Another example is Bi4B2O9, with a bandgap of 3.02 eV.

How wide is the bandgap in Cs3Sb0.26Bi1.74Cl9? It's about 2.95 eV.

The bandgap in Bi2Mo2O9 amounts to 3.1 eV.

AgBi has no bandgap: it is a metal.

The bandgap of KBi3S5 is 1.26 eV.

For BiNi, the bandgap is zero.